Measured properties

TiB2 (P6/mmm, polycrystal, 295 K): Zero-pressure derivative dG/dP of the isotropic shear modulus under hydrostatic pressure up to 0.2 GPa at 295 K (positive: stiffens on compression; uncertainty 0.1) | experimental | value 2.53 GPa/GPa
TiB2 (P6/mmm, polycrystal, 295 K): Zero-pressure derivative of the isotropic longitudinal modulus (B + 4G/3) with hydrostatic pressure, up to 0.2 GPa at 295 K (positive: stiffens on compression; uncertainty 0.1) | experimental | value 7.29 GPa/GPa
HfC (Fm-3m, polycrystal): Pressure derivative of the isotropic shear modulus, dG/dP, of polycrystalline HfC under compression, from ultrasonic sound velocities (positive means it stiffens; G = 215.8 GPa at zero pressure) | experimental | value 1.74 GPa/GPa
NbN (P63/mmc, polycrystal, 99.5% dense, 295 K): Pressure derivative dG/dP of the isotropic shear modulus of hexagonal epsilon-NbN at zero pressure, fitted to data up to about 12 GPa (positive: stiffens under compression from G = 200.5 GPa) | experimental | value 1.67 GPa/GPa
Pb (Fm-3m, 298 K): Pressure derivative of the isothermal bulk modulus, dB/dP at zero pressure and 298 K (positive: stiffens under hydrostatic compression), from a third-order Birch-Murnaghan fit to measured volumes | experimental | value 5.7 GPa/GPa
Mg2SiO4 (Pnma): Zero-pressure slope with hydrostatic pressure of forsterite's elastic constant coupling the 4.76 A and 5.98 A axes (c13 in Pbnm, c23 in Pnma); positive means it rises | experimental | value 3.62 GPa/GPa
SnO2 (P42/mnm): Hydrostatic pressure derivative of the elastic constant C33, dC33/dP, from data up to 1 GPa (positive: stiffens under compression) | experimental | value 6.28 GPa/GPa
TiB2 (P6/mmm, 295 K): Pressure derivative of the isotropic shear modulus, dG/dP at zero pressure, from sound speeds up to 13.9 GPa (G_0 = 259.8 GPa); positive means stiffening on compression | experimental | value 2.52 GPa/GPa